K2AgAs3Se6 (P21/c) | experimental | unit cell 27.89 Å³ per atom